BaNbO(IO₃)₅ is characterized by a band gap of about 3.64 eV. BaHf0.331Zr0.669S3 is characterized by a band gap of approximately 1.88 eV. For LaB₄, the band gap is zero. The band gap of ZrB is 0 eV, as it is metallic. Cr₂B has no band gap: it is a metal. SnB₂O₃F₂ is an insulator whose band gap is about 5.1 eV. OsB₂ has a band gap of 0 eV. It is a metal. BPS₄ is a wide-gap material with a band gap of 3.3 eV. Fe₂B₂O₅ has a 3.6 eV band gap. Consider B₁₂As₂, which has a band gap of 3.47 eV.